Consider Cu1.92Zn0.98Ge0.18Si0.85Se4, which has a band gap of about 1.95 eV. For BaGa2SiSe6, the band gap is around 2.88 eV. With a band gap of 0.4 eV, CrSiTe3 is a narrow-gap material. What is the band gap of Ti5Si3? It has none, as it is a metal.